Band gap
- Ce3Br(SiS4)2: 2.82 eV
- IrSiZr: 0 eV
- Cd4SiSe6: 1.95 eV
- Na2In2SiS6: 3.27 eV
- Cu1.92Zn0.98Ge0.18Si0.85Se4: 1.95 eV
- Mn0.47Zn0.53SiN2: 3.8 eV